Laboratory data

compound, source, value [K]
BaTiO3 (P4mm): Ferroelectric Curie temperature (tetragonal to cubic) of BaTiO3 with 20% of Ba replaced by Sr, measured, 343
"Cr (Im-3m, polycrystal): Néel temperature (commensurate antiferromagnetic order) of bcc Cr with 13.6 at.% Fe, down from 311 K in pure Cr", measured, 90